Researchers measured USn3 (Pm-3m) and found that its unit cell is a = 4.626 Å. Researchers measured Ag2PdCl4 (Cmce) and found that its unit cell is a = 10.088 Å, b = 8.051 Å, c = 8.078 Å, 23.43 Å³ per atom. When CaSn3 (Pm-3m) is measured, the unit cell is a = 4.732 Å, 26.49 Å³ per atom. When YGa2 (P6/mmm) is measured, the unit cell is a = 4.217 Å, c = 4.111 Å, 21.10 Å³ per atom. Researchers measured TlClO4 (F-43m) and found that its unit cell is a = 7.61 Å, 18.36 Å³ per atom. When SrFAg0.5Bi1.5S3 (P4/nmm, tetragonal layered, Ag/Bi disordered, 293 K) is measured, the unit cell is a = 4.09 Å, c = 19.364 Å. When Ce3HfSb5 (P63/mcm, 295 K) is measured, the unit cell is c = 6.3 Å. When Tm5Pt2In4 (Pbam, polycrystal, 295 K) is measured, the unit cell is a = 7.921 Å, b = 17.893 Å. When FeH7SO8 (P-1, 296 K) is measured, the unit cell is 10.00 Å³ per atom. Researchers measured LiFeSi2O6 (P21/c, 100 K) and found that its unit cell is 10.32 Å³ per atom. Researchers measured TiZrHfMoNbH6.05 (Fm-3m, face-centered cubic hydride, 300 K) and found that its unit cell is a = 4.59 Å. Researchers measured LaCo0.5Fe0.5O3 (R-3c) and found that its unit cell is a = 5.49 Å, c = 13.279 Å.